The band gap of zirconium disulphide (ZrS2) is about 1.68 eV. Na0.75Cu0.25In5S8 exhibits a band gap of 1.85 eV. Tantalum trisulfide is characterized by a band gap of 0.14 eV. Ge2SeS and K2TiCu2S4 have band gaps of 1.28 and 2.04 eV, respectively. Arsenious sulfide (As2S3) ($E_g$ = 2.5 eV) is a semiconductor.